ZrSi2 (Cmcm, powder) | experimental | unit cell a = 3.697 Å, b = 14.74 Å, c = 3.666 Å
Mg0.95Fe0.05SiO3 (Pnma) | experimental | unit cell c = 4.782 Å
KH7C6S2O8 (P21/c, 100 K) | experimental | unit cell 11.87 Å³ per atom
Nb3TlVCl11 (Pnma, 293 K) | experimental | unit cell a = 12.698 Å, b = 6.798 Å, c = 17.145 Å, 23.12 Å³ per atom
MgWO4 (P2/c, powder) | experimental | unit cell a = 4.686 Å, b = 5.674 Å, c = 4.927 Å
CeScSi (I4/mmm, powder, 300 K) | experimental | unit cell c = 15.881 Å
Sm2Hf2O7 (Fd-3m, polycrystal, 295 K) | experimental | unit cell a = 10.584 Å
KAg2SbS4 (I-42m) | experimental | unit cell a = 6.886 Å, c = 8.438 Å
C3H2O2N8 (P21/c, 293 K) | experimental | unit cell 11.57 Å³ per atom
MnAgI3O9 (P-1, 293 K) | experimental | unit cell 15.34 Å³ per atom
K3AuO (Pm-3m) | experimental | unit cell a = 5.24 Å, 28.78 Å³ per atom
Sr2Mn3P4H2O16 (P21/c, 296 K) | experimental | unit cell 12.03 Å³ per atom
Mg0.931Cr0.138Si0.931O3 (Pnma) | experimental | unit cell c = 4.821 Å
Na2SnGe2H2O8 (P-1) | experimental | unit cell 11.45 Å³ per atom
KFe2Se3 (Cmcm, powder) | experimental | unit cell a = 9.357 Å, b = 11.551 Å, c = 5.627 Å
VTeH8C3NO5 (P-1, 100 K) | experimental | unit cell 10.21 Å³ per atom
Sr2NiTeO6 (C2/m) | experimental | unit cell 12.34 Å³ per atom
CaH12C6O12S2 (P-1, 295 K) | experimental | unit cell 10.56 Å³ per atom
Ba3GaSe4Cl (Pnma, 153 K) | experimental | unit cell a = 12.691 Å, b = 9.87 Å, c = 8.716 Å, 30.33 Å³ per atom
ReNCl4 (I4) | experimental | unit cell a = 8.267 Å, c = 4.051 Å
ZrRh (Pm-3m) | experimental | unit cell a = 3.255 Å, 17.24 Å³ per atom
C6H5NCl2 (P21/c, 120 K) | experimental | unit cell 11.76 Å³ per atom
PrB2Ir3 (P6/mmm) | experimental | unit cell a = 5.511 Å, c = 3.103 Å, 13.60 Å³ per atom
NiH10S2N4O8 (P-1, 293 K) | experimental | unit cell 8.51 Å³ per atom
ErAu (Cmcm) | experimental | unit cell a = 3.65 Å, b = 10.81 Å, c = 4.58 Å, 22.59 Å³ per atom
C20H19NO4 (P-1, 173 K) | experimental | unit cell 9.79 Å³ per atom
K3W2 (C2/c) | experimental | unit cell 49.99 Å³ per atom
Fe2.41Al0.36O4 (Fd-3m) | experimental | unit cell a = 8.339 Å
CuTi1.5Fe0.5S4 (Fd-3m, 293 K) | experimental | unit cell a = 10.013 Å
Co3Sn1.6In0.4S2 (R-3m, 298 K) | experimental | unit cell a = 5.35 Å, c = 13.293 Å
Gd2Al3Ge4 (Cmce, polycrystal) | experimental | unit cell a = 5.958 Å, b = 14.864 Å, c = 7.762 Å
Eu2Si3Ag (Fddd) | experimental | unit cell a = 8.42 Å, b = 14.585 Å, c = 17.864 Å, 22.85 Å³ per atom